EuNbO4
Band gap: 4.73 eV

EuCo2P2
Band gap: 0 eV

EuTe
Band gap: 2.0 eV

EuMn2P2
Band gap: 0.68 eV